Bi2Te1.5S1.5 is characterized by a band gap of 0.2 eV. Cd0.95Be0.05Te is a semiconductor whose band gap is about 1.64 eV.